What is the band gap of Hg₅In₂Te₈? It is around 0.7 eV.

Neodymium indium oxide (NdInO₃) has a 4.13 eV band gap.

GaInO₃ ($E_g$ = 3.3 eV) is a wide-gap material.

$E_g$(CuIn₃Se₅) = 1.21 eV.